With a forbidden gap of 1.73 eV, sodium metathioantimonite (NaSbS₂) is a semiconductor. Antimony(III) sulfide is a semiconductor whose forbidden gap is 1.7 eV.